It takes about 2.47 eV to lift an electron across the band gap of Li2BaSiSe4.

Li2PbGeS4 is a semiconductor whose band gap is approximately 2.41 eV.

The valence and conduction bands of LiBr are separated by 7.6 eV.

E_g(Li2SrTa2O7) = 3.9 eV.

LiMgN is a wide-gap material with a band gap of about 3.3 eV.

LiInO2 is a wide-gap material whose band gap is about 4.0 eV.

The valence and conduction bands of LiBiO3 are separated by around 1.63 eV.

Li2CdGeS4 is a wide-gap material. Its band gap is about 3.15 eV.

Another example is LiIO3, with a band gap of approximately 4.37 eV.

Li4CdGe2S7 is characterized by a band gap of 3.6 eV.